Reported measurements

formula	value (measured) [Y atoms per formula unit]
Y2Si2O7 (C2/m, powder): Approximate Y content x in beta-Sc(2-x)Y(x)Si2O7 (x = 2 is pure Y2Si2O7) at which 29Si NMR shows a local change in the configuration of the Si tetrahedron, while the long-range beta structure is kept across the whole solid solution	1.15